SnBi₂S₄ possesses a forbidden gap of around 0.54 eV.

Eg(Cu₂BaGeS₄) = 2.49 eV.

Li₂Mg₂Ge₂S₆ (Eg = 3.18 eV) is a wide-gap material.

Copper cobalt sulfide (CuCo₂S₄) is a metal (Eg = 0 eV).